PdP2 has a bandgap of 0.65 eV. What is the bandgap of Zn2PN3? It is 3.7 eV.